LaS
Band gap: 0 eV

K2La2Ti3O10
Band gap: 3.6 eV

Ir2La
Band gap: 0 eV

LaMg6Ga6S16
Band gap: 3.0 eV

GaLa3
Band gap: 0 eV

LaPd2Ge2
Band gap: 0 eV

CoLa3
Band gap: 0 eV

LaMg3
Band gap: 0 eV

LaCu6
Band gap: 0 eV

LaRhO3
Band gap: 1.6 eV